| formula | formation enthalpy [kJ/mol], experimental |
|---|---|
| YbSi1.74 (P6/mmm, 298 K) | -102.5 |
| FeCO3 (R-3c, 298.15 K) | -762 |
| GaCl3 (C2/m, 298 K) | -525 |
| Na4FeO3 (Cc, 298 K) | -1206 |